Ca3Cu2O4Cl2 is a semiconductor whose band gap is 1.4 eV. The band gap is 3.5 eV in KCa2Nb3O10, against 1.0 eV in MgCu2O3. E_g(La2MoO6) = 3.65 eV. Take the band gap of SrBi2Nb2O9 to be 3.43 eV. NbO2 and CaFe2O4 have band gaps of 0.88 and 1.9 eV, respectively. Na2Ti6O13 is a wide-gap material whose band gap is about 3.5 eV. AgIO3 (E_g = 3.4 eV) is a wide-gap material. BaNbO(IO3)5 has a band gap of 3.64 eV.